Going from cobalt sulfoantimonide to Li2CoSn3S8, the band gap rises from 0.69 eV to 1.36 eV.

Pd0.5Co0.5 is metallic, so its band gap is 0 eV.

E_g(cobalt triphosphide) = 0.43 eV.

CoNb4Si has no band gap: it is a metal.

What is the band gap of Cs2FeAgCl6? It is about 1.55 eV.